Experiments find that GaS (P63/mmc) has an elastic constant C44 of 9.8 GPa.

Experiment gives Ge(Bi3O5)4 (I23) an elastic constant C44 of 25.52 GPa.

Experiments find that Bi (R-3m, 300 K) has an elastic constant C44 of 11.3 GPa.

Experiments find that NaBrO3 (P213, 298 K) has an elastic constant C44 of 15.1 GPa.

Experiment gives Mg2SiO4 (Fd-3m) an elastic constant C44 of 126 GPa.

Experiment gives TiB2 (P6/mmm, 300 K) an elastic constant C44 of 263.2 GPa.

Experiment gives Ag (Fm-3m) an elastic constant C44 of 46.1 GPa.

Experiment gives NbSi2 (P6422) an elastic constant C44 of 145.3 GPa.

Experiments find that Er (P63/mmc, 295 K) has an elastic constant C44 of 27.4 GPa.

Experiment gives Mo3Sb7 (Im-3m, 300 K) an elastic constant C44 of 68 GPa.

Experiments find that MnTe (F-43m) has an elastic constant C44 of 14.7 GPa.

Experiment gives Pt (Fm-3m, 300 K) an elastic constant C44 of 73.4 GPa.

Experiment gives Cu (Fm-3m, at room temperature, by averaging published measurements, on single crystals) an elastic constant C44 of 75.4 GPa.

Experiments find that Mg (P63/mmc, at room temperature, on a single crystal) has an elastic constant C44 of 16.3 GPa.

Experiments find that BaF2 (Fm-3m) has an elastic constant C44 of 25.42 GPa.

Experiment gives MoPbO4 (I41/a) an elastic constant C44 of 26.7 GPa.